Ti₆Sn₅ is a metal, with no gap. Cu2Sn0.5Si0.5S3 is a semiconductor with a gap of 1.4 eV. Take the gap of ZrNiSn to be 0.46 eV. For Tl₂Sn(AsSe₃)₂, Eg = 1.08 eV. BaZr0.8Sn0.2O3 is a wide-gap material whose gap is 4.5 eV. The gap of NaSnAs is 0.65 eV. How wide is the gap in Na₂ZnSn₂S₆? It's 2.71 eV. C₁₆H₂₂Br₆F₂N₂Sn (Eg = 2.58 eV) is a semiconductor. What is the gap of BaSnS₂? It is approximately 2.4 eV. SnI₂ possesses a gap of 2.4 eV.